Band-gap energy
- Li3SrMnN3: 1.11 eV
- Ca5MnPb3: 0 eV